Ba1.25Sr0.75ZnWO6
Band gap: 3.34 eV

BaMn₂Sb₂
Band gap: 0.41 eV

Ba₂ZrTiO₆
Band gap: 3.3 eV

YBa₂Cu₃O₆
Band gap: 1.7 eV

Ba0.42Sr0.58Si2
Band gap: 1.17 eV

Ba₂SrSc₂Cu₂S₂O₅
Band gap: 3.12 eV